Some typical values of the band gap are 1.63 eV for CsAgSe4, 1.69 eV for Ce4Se3O4, 2.08 eV for Li3Ge3Se6, 1.1 eV for zirconium triselenide, 0.6 eV for gold monoselenide (AuSe), 2.62 eV for BaIn2Se4, 0.4 eV for palladium diselenide, 2.25 eV for EuCdGeSe4, 0.74 eV for thallium monoselenide (TlSe) and 1.41 eV for SnS0.4Se1.6.